La2CaB10O19's energy gap is around 8.3 eV.

The energy gap in Ca3WO6 amounts to 3.6 eV.

Consider CaCd2P2, which has an energy gap of about 1.58 eV.

The energy gap in Ca5Ga2Sb6 amounts to about 0.43 eV.

Going from Ca2Si to Na2CaV4O12, the energy gap rises from 0.9 eV to 2.92 eV.